Laboratory data

| composition | unit cell, measured |
|---|---|
| CuNi3 (Fm-3m) | a = 3.549 Å |
| AgSbS2 (Fm-3m) | a = 5.652 Å |
| Na3MoO3F3 (R3) | a = 5.631 Å, c = 14.546 Å, 13.31 Å³ per atom |
| FeVMoO7 (P-1, 153 K) | a = 5.564 Å, b = 6.669 Å, c = 7.909 Å |
| Hf0.034Mo0.816B2 (P6/mmm) | a = 3.045 Å |
| LuMn6Sn6 (P6/mmm) | a = 5.507 Å, c = 8.994 Å |
| RbLiSO4 (P21/c) | 15.06 Å³ per atom |
| Y4CdPt (F-43m, powder) | a = 13.674 Å |
| Ag0.461Pd0.539 (Fm-3m, 124 nm) | a = 3.975 Å |
| LiAlPHO5 (P-1) | 8.90 Å³ per atom |
| H5C2SN3O (P21/c, 90 K) | 10.42 Å³ per atom |
| Rb2Se (Fm-3m) | a = 8.01 Å |